{"formula": "PbF2 (Fm-3m)", "source": "experimental", "unit cell": "a = 6.002 Å, 18.02 Å³ per atom"}
{"formula": "C (Fd-3m, cubic diamond)", "source": "experimental", "unit cell": "a = 3.566 Å"}
{"formula": "EuH3Pd (Pm-3m)", "source": "experimental", "unit cell": "a = 3.8 Å, 10.98 Å³ per atom"}
{"formula": "BiAuCl6 (P-1)", "source": "experimental", "unit cell": "27.10 Å³ per atom"}
{"formula": "Re0.5W0.5C (Fm-3m, rocksalt)", "source": "experimental", "unit cell": "a = 4.093 Å"}
{"formula": "C8H16N2O8S2 (P-1, 295 K)", "source": "experimental", "unit cell": "a = 5.275 Å, b = 6.651 Å, c = 10.44 Å"}
{"formula": "ZrO2 (P21/c)", "source": "experimental", "unit cell": "12.17 Å³ per atom"}
{"formula": "ErAgSn2 (Pm-3m)", "source": "experimental", "unit cell": "a = 4.514 Å"}
{"formula": "Cs4Mn2PdF12 (I41/amd)", "source": "experimental", "unit cell": "a = 8.59 Å, c = 19.211 Å, 18.65 Å³ per atom"}
{"formula": "BaV2TeO8 (P21/c, 293 K)", "source": "experimental", "unit cell": "15.06 Å³ per atom"}
{"formula": "V15Pd (Im-3m)", "source": "experimental", "unit cell": "a = 3.03 Å"}
{"formula": "Li0.991Na0.009NiO2 (R-3m)", "source": "experimental", "unit cell": "a = 2.873 Å, c = 14.184 Å"}